The bandgap in Cr₂S₃ amounts to 0.9 eV. With a bandgap of about 2.0 eV, In₂S₃ is a semiconductor. What is the bandgap of Lu₂SO₂? It is 4.48 eV. How wide is the bandgap in Ba2As1.25Sb0.75S5? It's 1.82 eV. It takes approximately 2.24 eV to lift an electron across the bandgap of Mn0.5Cd0.5S. ZnGa₆Pb₅S₁₅ is a semiconductor whose bandgap is 2.32 eV.